| compound | unit cell, experimental |
|---|---|
| TaInO4 (P2/c) | 11.98 Å³ per atom |
| LiGa2Pt (Fm-3m) | a = 6.055 Å, 13.87 Å³ per atom |
| EuF2 (Fm-3m, powder) | a = 5.84 Å |
| MgCrH22O15 (P-1, 10 K) | 9.29 Å³ per atom |
| BCl3 (P63/m) | a = 6.08 Å, c = 6.55 Å, 26.21 Å³ per atom |
| AcClO (P4/nmm) | a = 4.25 Å, c = 7.08 Å, 21.31 Å³ per atom |
| Ga4Bi2O9 (Pbam, 300 K) | a = 7.93 Å, b = 8.305 Å, c = 5.898 Å, 12.95 Å³ per atom |
| Eu2PBr (R-3m) | a = 4.385 Å, c = 21.9 Å |